strontium thiogallate (SrGa2S4)
Band gap: 4.4 eV

SrCdSiS4
Band gap: 3.61 eV

Ba2SrSc2Cu2S2O5
Band gap: 3.12 eV

Sr2CaTeO6
Band gap: 3.75 eV